For Lu3Al5O12, $E_g$ = 7.0 eV. For CuAlBr4, $E_g$ = 4.39 eV. The energy gap in Ca12Al14O33 amounts to approximately 7.0 eV. Consider NaAl11O17, which has an energy gap of 6.0 eV.